LuFeO₃ is characterized by a bandgap of around 2.06 eV.

The accepted value for the bandgap of LiLu(MoO₄)₂ is 3.58 eV.

The bandgap of LuB₁₂ is 0 eV, as it is metallic.

Take the bandgap of Lu0.5Tm0.5VO4 to be around 3.66 eV.

Lu is a metal ($E_g$ = 0 eV).

Cu₂Lu is a metal, with no bandgap.